Bi2Te2Se (R-3m, powder, tetradymite, rhombohedral, diffuse reflectance FT-IR, 300 K) by measurement -> band gap 0.26 eV
BaSnO3 (Pm-3m, film, 11.5 nm, perovskite, spectroscopic ellipsometry) by measurement -> band gap 2.89 eV
Cu2O (Pn-3m, film, cubic cuprite, XPS and BIS) by measurement -> band gap 2.4 eV
MgTi2O5 (Cmcm, nanostructure, UV-vis absorption edge onset) by measurement -> band gap 3.45 eV
CaTiO3 (Pnma, powder, UV-vis absorption, 295 K) by measurement -> band gap 3.2 eV
CuGa0.29In0.71Se2 (I-42d, absorption edge from reflectance and transmittance) by measurement -> band gap 1.19 eV
GaN (P63mc, nanostructure, photoluminescence, 295 K) by measurement -> band gap 3.38 eV
CdI2 (P-3m1, 4-layer polytype, film, 150 nm, optical absorption, 295 K) by measurement -> band gap 3.1 eV
EuGa2Te4 (Imma, powder, diffuse reflectance, 295 K) by measurement -> band gap 1.1 eV
InGa3N4 (P63mc, 105 nm, optical transmission, 295 K) by measurement -> band gap 2.55 eV
Li0.016Ni0.984O (Fm-3m, diffuse reflectance) by measurement -> band gap 3.85 eV
Tl2Sn(AsS3)2 (P-3, powder, diffuse reflectance) by measurement -> band gap 1.68 eV
LiNb0.55Ta0.45O3 (R3c, ferroelectric solid solution, UV-vis absorption) by measurement -> band gap 3.97 eV
Al1.02Ga0.98As2 (F-43m, photoluminescence, 2 K) by measurement -> band gap 2.07 eV
CdI2 (P-3m1, 4-layer polytype, film, 250 nm, optical absorption, 295 K) by measurement -> band gap 2.93 eV
Ge0.99Sn0.01 (Fd-3m, diamond-type random alloy, photovoltage spectroscopy, 82 K) by measurement -> band gap 0.68 eV
Al0.85Ga0.15As0.56Sb0.44 (F-43m, photocurrent spectrum) by measurement -> band gap 1.56 eV
ZnCuAgSnSe4 (I-4) by measurement -> band gap 1.12 eV
K3Sb (P63/mmc, film, optical absorption and photoconductivity) by measurement -> band gap 1.1 eV
Cd(GaS2)2 (I-4, 300 K) by measurement -> band gap 3.58 eV
HfS0.8Se1.2 (P-3m1, CdI2-type layered hexagonal, optical absorption, 300 K) by measurement -> band gap 1.54 eV
SrSnO3 (Pnma, film, 340 nm, optical transmittance) by measurement -> band gap 4.44 eV
Sm4Se3O4 (Amm2, diffuse reflectance) by measurement -> band gap 1.9 eV
Cd0.95Be0.05Te (F-43m, piezoelectric photothermal spectroscopy) by measurement -> band gap 1.64 eV
Ba3Ta2Se9 (P21/c, powder, monoclinic Ba3TM2Se9 type, UV-vis diffuse reflectance, 298 K) by measurement -> band gap 1.6 eV
W0.97Zn0.03O3 (P21/c, doped, monoclinic, UV-Vis diffuse reflectance) by measurement -> band gap 2.97 eV
Na2Ga2GeS6 (Fdd2) by measurement -> band gap 3.1 eV
LaSO (Cmce, powder, diffuse reflectance) by measurement -> band gap 2.56 eV
GaAs0.72Sb0.28 (F-43m, film, 4.1 nm, room-temperature photoluminescence, 300 K) by measurement -> band gap 1.07 eV
RbSn2Br5 (I4/mcm, powder, diffuse reflectance) by measurement -> band gap 3.08 eV
Ge0.10Sn0.90S (Pnma, nanostructure, diffuse reflectance) by measurement -> band gap 1.22 eV
Al0.6Ga1.4O3 (R-3c, XPS energy-loss onset) by measurement -> band gap 5.99 eV